Bandgap
- OsZr: 0 eV
- RhZr: 0 eV
- Zr5Sn3: 0 eV
- W2Zr: 0 eV
- Re2Zr: 0 eV
- Zr5Pt3: 0 eV